Table 8. Band gap of some solids
Material	Eg (eV)
MnCN2	3.4
Cd0.89Mn0.11Te	1.75
MnGe	0
Mn3TeO6	2.6